CsEuBr3 is known to have a band gap of around 2.9 eV. EuIr4In2Ge4 has a band gap of 0.26 eV. EuAuIn has no band gap: it is a metal. RbEuAsS3 possesses a band gap of 2.0 eV.